With a bandgap of approximately 2.5 eV, Pb2.2Sn0.8O4 is a semiconductor.

For Pb3Ca, the bandgap is zero.

The conduction band of Cs4PbI6 lies 3.38 eV above its valence band.

Going from PbGd2Te4 to RbPbPSe4, the bandgap rises from 0.46 eV to 2.07 eV.

The conduction band of Pb9As4S15 lies around 1.6 eV above its valence band.

With a bandgap of around 1.4 eV, Pb7Sb8S19 is a semiconductor.

Protactinium metal (Pa) has no bandgap: it is a metal.

RbPAuSe3 is a semiconductor with a bandgap of 1.95 eV.

Nickel thiophosphate is a semiconductor. Its bandgap is approximately 1.6 eV.